Reported measurements

## CuBiSeO (P4/nmm, powder): Pressure slope of the frequency of the lowest Eg Raman mode of BiCuSeO (59.7 cm-1 at ambient pressure); positive means that the mode stiffens on compression
Measured results
value: 0.56 cm-1/GPa